Laboratory data

[lab-measured] CdSe (P63mc, 8 K): Rise of the free-exciton energy (band edge) of wurtzite CdSe when about 0.1% of Cd is replaced by Cr (x ≈ 0.001), doped minus undoped, at 8 K: value = 2.5 meV
[lab-measured] SiC (P63mc, 4-layer polytype): Depth below the conduction band edge (positive = inside the gap) of the deeper acceptor level of dilute Ti in 4H-SiC, assigned to Ti on the cubic Si site; uncertainty 10 meV: value = 160 meV
[lab-measured] Si (Fd-3m, 5.5 K): Ionisation energy of the isolated substitutional Ga acceptor in silicon (level above the valence band maximum), from the onset of continuum infrared absorption: value = 72.73 meV
[lab-measured] LuSbPt (F-43m, film, 15 nm): Rise of the surface Fermi level when Au replaces 1/8 of the Pt in LuPtSb, relative to the undoped film, from the shift of the topological surface state in photoemission (positive = Fermi level moves up; not a change in band gap): value = 180 meV
[lab-measured] CaMnO3 (Pnma, polycrystal, 7 K): Energy of the peak in the powder-averaged spin-wave (magnon) spectrum of G-type antiferromagnetic CaMnO3 at 7 K, an excitation energy above the ordered ground state set by the Mn-Mn exchange: value = 19.5 meV
[lab-measured] SnO (P4/nmm, film): Apparent thermal activation energy of holes from the native acceptor in SnO, assigned to Sn vacancies (positive = level above the valence band maximum), at a room-temperature Hall hole density of 2.3e18 cm-3; an Arrhenius slope, which is half the ionisation energy if uncompensated and is lowered by acceptor-band formation: value = 40 meV
[lab-measured] SiC (P63mc, 4-layer polytype): Thermal ionisation energy of the neutral sulfur double donor (0/+) in 4H-SiC, as depth below the conduction band edge; the shallower of two reported levels: value = 350 meV
[lab-measured] NbFeSb (F-43m, powder): Energy of an Fe-related native acceptor level in p-type NbFeSb above the chemical potential, which lies at the valence band edge (positive = into the gap; uncertainty 0.6 meV). The defect was not identified; the authors say it is perhaps the Fe interstitial: value = 31 meV
[lab-measured] GaSe (P-6m2, 293 K): Shift of the n = 1 exciton absorption peak of GaSe to higher energy (positive = blue shift) at 293 K on electrochemically inserting hydrogen, from none to a nominal 0.4 H per formula unit, far above the dilute limit; the shift reverses at higher content: value = 7 meV
[lab-measured] GaAs (P63mc, nanostructure): Red shift of the room-temperature band-edge photoluminescence peak of a wurtzite GaAs nanowire (1.451 eV unstrained) at the greatest uniaxial (not biaxial) tension along c, about 2% strain as inferred from a k·p fit; positive means a lower energy: value = 200 meV
[lab-measured] CdTe (F-43m, 5 K): Ionisation energy of the dilute Cu-on-Cd acceptor: height of its (0/-) level above the valence band maximum (positive = into the gap), from the onset of the photoionisation continuum: value = 146 meV
[lab-measured] La2NiO4 (Cmce, film, 12 nm, 16 K): Next-nearest-neighbour in-plane Ni-Ni exchange J2 (S = 1, each pair counted once, positive is antiferromagnetic) under nominal -0.2% compressive biaxial strain in the NiO2 plane (on NdGaO3, a = 3.859 Å against the source's bulk 3.868 Å): value = 4.35 meV